Experimental results

- SrClF (P4/nmm): Pressure derivative of the bulk modulus of SrFCl, dB/dP, under hydrostatic compression (not biaxial strain); positive means that the crystal stiffens as it is compressed: value (lab-measured) 5 GPa per GPa
- Si3N4 (Fd-3m, powder): Pressure derivative of the bulk modulus of spinel Si3N4 at zero pressure, K0' = dK/dP (positive: it stiffens under compression), from the ambient-temperature equation of state; uncertainty 0.2: value (lab-measured) 4 GPa per GPa
- AlH3 (R-3c): Pressure derivative of the bulk modulus, dK/dP at zero pressure (positive: stiffens on compression), from an equation-of-state fit of volume against pressure with K0 = 42.3 GPa: value (lab-measured) 3.5 GPa per GPa